The accepted value for the band gap of Pb4SeBr6 is 1.6 eV.

The band gap of Pb4(BO3)2SO4 is 3.65 eV.

CuPbAsS3 exhibits a band gap of around 1.33 eV.

For Ga4Pb4GeS12, the band gap is 2.35 eV.

With a band gap of around 2.4 eV, Pb3P2S8 is a semiconductor.

The valence and conduction bands of PbSe0.5Te0.5 are separated by about 0.3 eV.